Table 8. Gap of some solids
Material	Eg (eV)
SnS1.2Se0.8	1.71
CsInSn2S6	2.47
Rb2TiCu2S4	2.19
Gd2SO2	4.6